| Compound | Bandgap (eV) |
|---|---|
| Bi1.5Sb0.5Te1.7Se1.3 | 0.24 |
| V3Sb | 0 |
| CoSbS | 0.69 |
| Ga0.917In0.083As0.079Sb0.921 | 0.62 |
| La2Sb | 0 |
| NaSbS2 | 1.73 |